It takes 1.05 eV to lift an electron across the band gap of Ag3CuS2. The band gap in CuTe2I amounts to approximately 1.2 eV. Rb3Cu8S6 has a band gap of 0 eV. It is a metal. Take the band gap of Cu0.88Ag0.1InTe2 to be approximately 0.96 eV.